Values from experiment

## InAgSe2 (I-42d, powder): Refined fraction of the Ag (4a) sites occupied by Zn in Ag0.95Zn0.05InSe2, against 0.0011 of the In (4b) sites, with the total Zn constrained to 0.05: the Zn sits almost wholly on Ag sites
Experimental results
value: 0.0497 site occupancy fraction